The conduction band of Cd(LuS2)2 lies 2.5 eV above its valence band.

What is the band gap of Ba2Cd2Cu2S5? It is about 2.21 eV.

Cd2Re2O7 has no band gap: it is a metal.

Elemental cadmium is a metal (E_g = 0 eV).